E_g(Sr₂ScO₃F) = 5.38 eV.

Lithium tungstate (Li₂WO₄) is known to have a bandgap of approximately 4.1 eV.

For Bi₃Re₃O₁₁, the bandgap is zero.

Tricalcium tungstate is a wide-gap material whose bandgap is 3.6 eV.

The valence and conduction bands of NaCu₂O₂ are separated by 2.25 eV.

CH₄N₂O's bandgap is 6.18 eV.